The conduction band of C6H6 lies 8.0 eV above its valence band.

The band gap of KC8 is 0 eV, as it is metallic.

C24H56BiI9N4 is a semiconductor whose band gap is 1.58 eV.

The band gap of Mo2GaC is 0 eV, as it is metallic.

Y2FeC4 is a metal ($E_g$ = 0 eV).

What is the band gap of C8Cs? It has none, as it is a metal.

The accepted value for the band gap of Na2FeH4C5(N2O)3 is 2.45 eV.

The band gap in C10H4N4S4 amounts to about 2.61 eV.

ZnCN2 possesses a band gap of approximately 4.32 eV.

Zr2SC is a metallic conductor, and has no band gap.